Take the band gap of Co2Ge3Te3 to be 0.77 eV. YbTe is characterized by a band gap of around 1.8 eV. Take the band gap of FeTe2 to be 0.92 eV. The conduction band of Bi2Te1.6S1.4 lies 0.2 eV above its valence band. ZnGaTe2 ($E_g$ = 1.2 eV) is a semiconductor. $E_g$(LiInTe2) = 1.5 eV. Cd0.908Zn0.092Te's band gap is about 1.56 eV. Ba2CdTeO6 has a wider band gap (3.3 eV) than Bi1.1Sb0.9Te2S (0.36 eV). TeO3's band gap is 3.25 eV.